Table 5. Bandgap of some solids
Material	Eg (eV)
BPS4	3.3
NiCo2S4	0
Ag2S (monoclinic)	1.0
Tl6SI4	2.04
Li2In2SiS6	3.61
Tl2SiS3	2.6